CdGa₄Sb₄Te
Band gap: 0.8 eV

K₂Cd₂Te₃
Band gap: 1.93 eV

CdP₄
Band gap: 1.0 eV

SrCdGeS₄
Band gap: 2.6 eV